Bi2Sn2O7
Band gap: 2.75 eV

Sr2MnGe2O7
Band gap: 3.5 eV

Sr2ZnCu2(SO)2
Band gap: 2.7 eV

Li2SrSiS4
Band gap: 3.94 eV

SrC6
Band gap: 0 eV

BaSrInO3F
Band gap: 4.08 eV